Osmium monosilicide (OsSi) is a narrow-gap material with a band gap of 0.34 eV. OsNb₃ has no band gap: it is a metal. For lithium nickel phosphate, E_g = 5.1 eV. Magnesium metatitanate (MgTiO₃) (E_g = 3.7 eV) is a wide-gap material. The valence and conduction bands of KAl0.33Te1.67O6 are separated by 2.05 eV. For calcium orthovanadate, E_g = 3.55 eV. How wide is the band gap in Tm(IO₃)₃? It's 4.1 eV. Bi₄O₇'s band gap is 1.82 eV. Take the band gap of Cu₂PbO₂ to be 1.7 eV. For Zn₂Te₃O₈, the band gap is about 3.75 eV.